Bismuth thiobromide (BiSBr) is a semiconductor whose band gap is 1.88 eV.

Scandium tribromide is a wide-gap material whose band gap is 3.5 eV.

Cs3Bi1.34Sb0.66Br9 has a band gap of approximately 2.49 eV.

With a band gap of 2.03 eV, Hg₂TeBr₃ is a semiconductor.

What is the band gap of lithium bromide (LiBr)? It is approximately 7.6 eV.

The valence and conduction bands of Cs₂Sn₂Br₃I₃ are separated by 1.56 eV.

Consider ditellurium bromide (Te₂Br), which has a band gap of 0.6 eV.

Consider Cs2SnCl5.6Br0.4, which has a band gap of 3.87 eV.

The valence and conduction bands of caesium titanium bromide (Cs₂TiBr₆) are separated by 1.8 eV.

Lead dibromide (PbBr₂) is a wide-gap material. Its band gap is around 4.23 eV.